LaFS0.81Se0.19 has a band gap of 2.53 eV. For KCu3S2, $E_g$ = 1.46 eV. The band gap in Pb0.8Sn0.2S amounts to 1.22 eV. The valence and conduction bands of Hg3S2Cl2 are separated by 2.56 eV.